Ar possesses a gap of around 14.2 eV.

AlFe has no gap: it is a metal.